| Crystal | Band gap (eV) |
|---|---|
| cadmium monoantimonide | 0.45 |
| Ba2InSbSe5 | 1.92 |
| antimony(III) iodide | 2.3 |
| Tl7Sb2 | 0 |
| Ca2GdSbO6 | 4.7 |
| Sr3SbN | 1.15 |
| Cs3Sb0.48Bi1.52Cl9 | 2.88 |
| trimagnesium diantimonide (Mg3Sb2) | 0.82 |
| SrPt2Sb2 | 0 |
| Na2KSb | 1.0 |